Ca₂Pb is a narrow-gap material with a band gap of 0.46 eV.

The band gap of Pb0.93Sn0.07Te is 0.16 eV.

Eg(Pb₂NbO₂(SeO₃)₂Cl) = 3.67 eV.

Eg(PbBi₂Te₄) = 0.2 eV.

Pb₄Pt is a metallic conductor, and has no band gap.

What is the band gap of Pb₅Sb₈S₁₇? It is 1.5 eV.